Some typical values of the band gap are 2.36 eV for K2Sn2S5, 0 eV for InSn, 2.38 eV for Ba2SnS5, 0 eV for Pd2SnTm, 0.9 eV for tin(II) selenide (SnSe) and 1.57 eV for BaCu2Ge0.3Sn0.7Se4.